Consider Ge₃₀P₁₆Te₈, which has a bandgap of 0.62 eV.

Eg(CuIn₅Te₈) = 0.94 eV.